YAl₃(BO₃)₄ exhibits a bandgap of about 7.5 eV. CdMoTeO₆ has a 3.59 eV bandgap. Sr₂GaSbO₆'s bandgap is 3.83 eV. Tm₂O₃ exhibits a bandgap of 5.4 eV. Sr₂Ta₂O₇ is known to have a bandgap of about 4.6 eV. NpOs₂ is a metallic conductor, and has no bandgap. NpSn₃ has a bandgap of 0 eV. It is a metal. For NpIr₂, the bandgap is zero. NpPt₃ is a metal (E_g = 0 eV). NpAl₂ is a metal (E_g = 0 eV).